Cu2.05Mn0.98Sn0.99Se4 has a bandgap of 1.21 eV. The conduction band of Pb0.975Na0.025Se0.5S0.25Te0.25 lies 0.28 eV above its valence band. For Na0.2K0.8AsSe2, the bandgap is 2.07 eV. LiEuPSe4 has a bandgap of approximately 2.0 eV.